Table 5. Bandgap of some solids
Material	$E_g$ (eV)
Gd3Sc2Ga3O12	6.4
Li2O	8.0
Sr3Ge2O4Se3	2.96
LaPO4	8.7
VMoO5	1.6
CeVO4	1.8
V6O13	0.12
Li2RuO3	0.11
Sr2GaSbO6	3.83
AgIO4	1.69